Table 1. Band gap of some solids
Material	E_g (eV)
Ce3I(SiS4)2	2.92
CeRh3B2	0
Ce2Rh3Si5	0
CeIrSi3	0
CePt5	0
CeMg2	0